CoCr₂O₄ is known to have a gap of approximately 2.5 eV. The gap is 2.39 eV in CrNbO₄, against 2.05 eV in Bi₂CrO₆. Cr₂Ge₂Te₆ is known to have a gap of 0.6 eV.